| Crystal | $E_g$ (eV) |
|---|---|
| LiVO₃ | 3.1 |
| VRu | 0 |
| KVO₃ | 3.1 |
| GdV₂BiO₈ | 2.6 |
| YbVO₄ | 3.79 |
| Te₂V₂O₉ | 2.0 |
| VI₃ | 0.7 |
| VC0.5 | 0 |
| V₂O₃ | 0.6 |
| Zn₃V₂TeO₁₀ | 2.96 |